AgH3C4IN
Energy gap: 2.92 eV

Ba3N
Energy gap: 0 eV

LuN
Energy gap: 1.6 eV

Mg3N2
Energy gap: 2.8 eV

CH6BF4N3
Energy gap: 6.42 eV

CsTaN2
Energy gap: 2.2 eV